| Compound | Eg (eV) |
|---|---|
| In0.82Ga0.18As | 0.54 |
| Lu2CoGa8 | 0 |